| Material | Energy gap (eV) |
|---|---|
| SnS1.2Se0.8 | 1.71 |
| ScPd2Sn | 0 |
| Cu2HgSnS4 | 0.9 |
| K2HgSnSe4 | 2.01 |
| Cu2HgSnSe4 | 0.17 |
| Li2ZnSnSe4 | 2.0 |